Table 1. Band gap of some solids
Material	$E_g$ (eV)
niobium pentabromide	2.0
copper monobromide (CuBr)	2.99
Cs2SnBr4.25Cl1.75	3.33
CsSnIBr₂	1.65